Take the band gap of RbF to be around 10.3 eV.

The band gap of Pb2Ti4O9F2 is 3.0 eV.

KF is an insulator whose band gap is approximately 10.8 eV.

The band gap of PbVO2(SeO3)F is 2.69 eV.

CaF2 (Eg = 12.0 eV) is an insulator.

EuNiGe3 is a metallic conductor, and has no band gap.